AgLa₃GeS₇ is a semiconductor whose band gap is about 2.5 eV.

The accepted value for the band gap of strontium sulphide is 4.1 eV.

Sm₂Mn₃Sb₄S₁₂ and KBiP₂S₆ have band gaps of 1.5 and 2.3 eV, respectively.